CeAl2Ga2 is a metal (Eg = 0 eV).

Ce7Rh3 is metallic, so its bandgap is 0 eV.

With a bandgap of 0.3 eV, Sr2CeIrO6 is a narrow-gap material.

The bandgap of CePtAl3 is 0 eV, as it is metallic.